In the laboratory, V3Si (Pm-3n) shows a melting point of 2198 K. According to lab measurements, SrSi2 (P4332, polycrystal) has a melting point of 1395 K. According to lab measurements, Be (Im-3m) has a melting point of 1563 K. In the laboratory, Cd2BiVO6 (Cmc21, powder) shows a melting point of 1173 K.